Another example is manganese thiophosphate (MnPS3), with a bandgap of around 3.0 eV.

Take the bandgap of CsAgPSe3 to be around 2.55 eV.